Experimental results

composition & method & Grüneisen parameter \\
\hline
FeCuS2 (I-42d, powder, 300 K) & experiment & 0.7 \\